compound & method & formation enthalpy [kJ/mol] \\
\hline
Zr5Pb3 (P63/mcm) & experiment & -405 \\
MoSe2 (P63/mmc, powder, 298.15 K) & experiment & -234 \\
Mg2Ge (Fm-3m) & experiment & -120 \\
C24H12 (P21/c, 298.15 K) & experiment & 146 \\